Experimental results

As measured, TlCrO3 (Pnma, powder, for Cr, 1.5 K) is found to have an ordered moment of 2.46 μB.

As measured, PrVO3 (P21/c, for Pr, 10 K) is found to have an ordered moment of 1.62 μB.